Experimental results

compound	melting point (measured) [K]
CaPd2 (Fd-3m)	1573
HfAl3 (I4/mmm)	1863